Hg₂Na has a forbidden gap of 0 eV. It is a metal. What is the forbidden gap of KHg? It has none, as it is a metal. For HgGa₂Se₄, Eg = 1.95 eV. HgSn is metallic, so its forbidden gap is 0 eV. Hg₄K is metallic, so its forbidden gap is 0 eV. Tl₂HgGeSe₄ is characterized by a forbidden gap of approximately 1.28 eV.